Measured properties

Measurements on Cs2In2Cl6 (I4/m, charge-ordered distorted double perovskite, optical absorbance, 300 K) yield an optical gap of 3.0 eV. By experiment, one obtains for SrAl2O4 (P21, onset of fundamental absorption in VUV spectra) an optical gap of 6.5 eV. By experiment, one obtains for Nb3Cl8 (P-3m1, 100 nm, optical absorption peak) an optical gap of 1.1 eV. Measurements on MoSe2 (P-6m2, film, 1 layer, micro-photoluminescence, 12 K) yield an optical gap of 1.6 eV. By experiment, one obtains for CsPb2Cl5 (I4/mcm, from a direct Tauc plot, at an unstated temperature, by optical absorption, on a thin single-crystal plate) an optical gap of 4.3 eV. Measurements on DyOBr (P4/nmm, powder, tetragonal layered, DyOCl-type, diffuse reflectance spectroscopy) yield an optical gap of 5.4 eV. Measurements on CsAu (Pm-3m, optical absorption) yield an optical gap of 2.6 eV. By experiment, one obtains for MnPS3 (C2/m, with localised transitions between d levels at lower energies, at 5 K) an optical gap of 2.9 eV. By experiment, one obtains for CsBa2Nb3O10 (P4/mmm, with about 10% of Ba₃Nb₅O₁₅ in the sample, at an unstated temperature, by diffuse reflectance, on a powder) an optical gap of 3.2 eV. By experiment, one obtains for Sn3N4 (Fd-3m, film, optical absorption onset) an optical gap of 1.6 eV. By experiment, one obtains for MoS0.42Se1.58 (P63/mmc, monolayer, single-layer random alloy, temperature-dependent photoluminescence with O'Donnell fit, 0 K) an optical gap of 1.7 eV. Measurements on Cs2TiBr6 (Fm-3m, powder, indirect optical onset) yield an optical gap of 1.9 eV. By experiment, one obtains for Sr2MgSi2O7 (P-421m, roughly, between 10 K and room temperature, from the excitation spectra of Eu²⁺) an optical gap of 7.0 eV. Measurements on KBiP2S6 (P21, give or take 0.1, at room temperature, by diffuse reflectance, on a powder) yield an optical gap of 2.3 eV. By experiment, one obtains for NbI2O (C2, nanostructure, 100 nm, optical absorption) an optical gap of 1.7 eV. Measurements on Cs3Bi2Cl9 (Pnma, the energy of the exciton peak, at room temperature, by spectroscopic ellipsometry, on a single crystal) yield an optical gap of 3.3 eV. Measurements on HgCr2S4 (Fd-3m, optical absorption edge) yield an optical gap of 1.4 eV. By experiment, one obtains for Zn0.97Al0.03O (P63mc, doped, wurtzite, optical transmittance) an optical gap of 3.7 eV. Measurements on CdBr2 (R-3m, lowest exciton absorption band) yield an optical gap of 5.0 eV. By experiment, one obtains for Gd3WO6Cl3 (P63/m, powder, diffuse reflectance) an optical gap of 3.6 eV. By experiment, one obtains for CdO (Fm-3m, film, optical transmittance) an optical gap of 2.7 eV. By experiment, one obtains for RbGeCl3 (P21/m, powder, UV-visible absorption edge) an optical gap of 3.9 eV. Measurements on Cs2SnCl2.97Br3.03 (Fm-3m, diffuse reflectance) yield an optical gap of 3.6 eV. Measurements on Sr2ZnCu2(SO)2 (I4/mmm, at an unstated temperature, on a film) yield an optical gap of 2.7 eV. Measurements on La0.03Ba0.97SnO3 (Pm-3m, film, optical transmission and reflection) yield an optical gap of 3.6 eV. Measurements on RbF (Fm-3m, lowest absorption peak) yield an optical gap of 9.5 eV. Measurements on NiPS3 (C2/m, roughly, the onset of absorption above weak d–d peaks, between 10 and 400 K, by spectroscopic ellipsometry, on a single crystal) yield an optical gap of 1.8 eV. Measurements on KYS2 (R-3m, at room temperature, from photoluminescence excitation spectra, on an Eu-doped single crystal) yield an optical gap of 4.0 eV. Measurements on Zn3In2S6 (P3m1, extrapolated as for an indirect gap, at room temperature, by diffuse reflectance, on a powder) yield an optical gap of 2.7 eV. By experiment, one obtains for MnPSe3 (R-3, at an unstated temperature, by optical absorption) an optical gap of 2.3 eV. Measurements on Ba0.97La0.03SnO3 (Pm-3m, doped, perovskite, spectroscopic ellipsometry) yield an optical gap of 3.9 eV. By experiment, one obtains for ZnS (P63mc, nanostructure, 1.81 nm, (11-20) face, UV-vis absorption) an optical gap of 4.4 eV.